Reported measurements

[experimental] SiO2 (P3121, alpha-quartz, optical absorption): optical gap = 8.5 eV
[experimental] Cs2SnCl2.57Br3.43 (Fm-3m, diffuse reflectance): optical gap = 3.51 eV
[experimental] Cs2PtI6 (Fm-3m, powder, UV-vis-NIR with integrating sphere): optical gap = 1.3 eV
[experimental] WS2 (P63/mmc, few layer, 5 layers, pentalayer, photoluminescence): optical gap = 1.42 eV
[experimental] La4Ti3O12 (R-3, at an unstated temperature, from a diffuse-reflectance Tauc plot, on a powder): optical gap = 3.9 eV
[experimental] SnO2 (P42/mnm, film, tetragonal (rutile, cassiterite), UV-Vis-NIR transmission): optical gap = 3.76 eV
[experimental] C4H10N2O4 (P212121, UV-vis absorbance and diffuse reflectance edge): optical gap = 5.1 eV
[experimental] OsSb2 (Pnnm, at 298 K, by diffuse reflectance): optical gap = 0.21 eV
[experimental] C22H18NPCuI (P-1, powder, diffuse reflectance): optical gap = 2.3 eV
[experimental] Cs3Cu2I5 (Pnma, lowest peak of the photoluminescence excitation spectrum, 300 K): optical gap = 4.1 eV
[experimental] ErCrO3 (Pnma, from a Tauc plot for a direct gap, at an unstated temperature, by diffuse reflectance, on a powder): optical gap = 3.28 eV
[experimental] BN (P-6m2, nanostructure, 1 layer, deep-UV reflectance contrast, 4 K): optical gap = 6.15 eV
[experimental] Cs4PbCl6 (R-3c, polycrystal, optical absorption): optical gap = 4.32 eV
[experimental] NaI (Fm-3m, lowest absorption peak): optical gap = 5.6 eV
[experimental] Rb2TeBr6 (Fm-3m, powder, UV-visible absorption edge): optical gap = 2.07 eV
[experimental] MoS1.12Se0.88 (P63/mmc, 1 layer, A exciton in transmission, 0 K): optical gap = 1.83 eV
[experimental] CuCl (F-43m, Z3 exciton absorption (Goto et al. 1968)): optical gap = 3.2 eV